Experiments find that Co3O4 (Fd-3m, powder) has a unit cell of a = 8.08 Å. Experiments find that Ru3C10N2O12 (P21/c) has a unit cell of 16.28 Å³ per atom. Experiment gives La2CuS4 (P21/c) a unit cell of 21.90 Å³ per atom. Experiments find that LiCe9Mo16O35 (C2/m, 293 K) has a unit cell of 12.43 Å³ per atom. Experiment gives ZnH6C4O6 (P21/c, 298 K) a unit cell of 9.06 Å³ per atom. Experiment gives SrFeO3 (Pm-3m, cubic perovskite) a unit cell of a = 3.851 Å. Experiment gives NdP5O14 (P21/c, 230 K) a unit cell of 12.81 Å³ per atom. Experiment gives CoH7C2PO8 (P21/c, 130 K) a unit cell of 8.55 Å³ per atom. Experiment gives Hg4Pt (Im-3m) a unit cell of a = 6.2 Å, 23.83 Å³ per atom. Experiment gives K2MnP2H2O8F2 (P-1, 120 K) a unit cell of 12.63 Å³ per atom. Experiment gives Re0.026Pt0.974 (Fm-3m) a unit cell of a = 3.923 Å. Experiment gives CoH7C4N3O7 (P21/c, 298 K) a unit cell of 9.65 Å³ per atom. Experiment gives SrIF (P4/nmm) a unit cell of a = 4.253 Å. Experiments find that Cs5SiAs3 (Pnma) has a unit cell of a = 14.467 Å, b = 6.043 Å, c = 15.82 Å, 38.42 Å³ per atom. Experiment gives CaHBr (P4/nmm) a unit cell of a = 3.858 Å, c = 7.911 Å, 19.62 Å³ per atom. Experiment gives Sn2PdAu (P63/mmc) a unit cell of a = 4.149 Å, c = 5.573 Å. Experiment gives Co1.7Mn1.3O4 (Fd-3m, cubic spinel) a unit cell of a = 8.321 Å. Experiments find that Sm2EuBeO5 (P21/c) has a unit cell of 12.15 Å³ per atom. Experiments find that GdFe3 (R-3m) has a unit cell of a = 5.148 Å, c = 24.62 Å, 15.70 Å³ per atom. Experiment gives Th2NiB10 (Pbam) a unit cell of a = 5.646 Å, b = 11.204 Å, c = 4.173 Å. Experiments find that Pr4CdPt (F-43m, powder) has a unit cell of a = 14.095 Å. Experiments find that GdMn2O5 (Pbam) has a unit cell of a = 7.353 Å, b = 8.537 Å, c = 5.681 Å, 11.14 Å³ per atom. Experiments find that RbCoF3 (Pm-3m) has a unit cell of a = 4.13 Å. Experiment gives Ca2Co12As7 (P-6) a unit cell of a = 9.428 Å, c = 3.728 Å.